KPuP2S7 (P21/c) by measurement -> unit cell 24.21 Å³ per atom
LiZr2P3O12 (P21/c) by measurement -> unit cell 13.55 Å³ per atom
Zn0.75Mn0.25In2Se4 (I-42m) by measurement -> unit cell a = 5.736 Å, c = 11.517 Å
Ba5Gd8Mn4O21 (I4/m) by measurement -> unit cell a = 13.996 Å, c = 5.797 Å, 14.94 Å³ per atom